The band gap in Ag₂BaSnSe₄ amounts to 1.42 eV. Li₂MnSnSe₄ is a semiconductor. Its band gap is 2.03 eV. La₂SnSe₅ has a band gap of 1.65 eV. ScPd₂Sn is a metal ($E_g$ = 0 eV).